KBiFe₂O₅ possesses a band gap of 1.6 eV.

Ba3Sc1.5In0.5O5Cu2S2 is a semiconductor with a band gap of around 2.8 eV.